Reported measurements

By experiment, one obtains for Ba2MgSi2O7 (C2/c, from compiled spectroscopic data) a Eu2+ absorption energy of 2.84 eV.
By experiment, one obtains for KCl (Fm-3m, from compiled spectroscopic data) a Eu2+ absorption energy of 3.1 eV.
By experiment, one obtains for RbBr (Fm-3m, from compiled spectroscopic data) a Eu2+ absorption energy of 3.16 eV.
Measurements on YPO4 (I41/amd, from compiled spectroscopic data) yield a Eu2+ absorption energy of 2.94 eV.